compound	unit cell (experimental)
Na2H4WO6 (Pbca, 295 K)	a = 8.482 Å, b = 10.595 Å, c = 13.856 Å, 11.97 Å³ per atom
Eu2In (Pnma)	a = 7.445 Å, b = 5.573 Å, c = 10.306 Å, 35.63 Å³ per atom
KAsO2 (Pbcm)	a = 7.151 Å, b = 7.48 Å, c = 5.392 Å, 18.03 Å³ per atom
Co2HfAl (Fm-3m)	a = 6.045 Å